Reported measurements

[measured] ErB4Rh4 (I41/acd, at low temperature): magnetic order = antiferromagnetic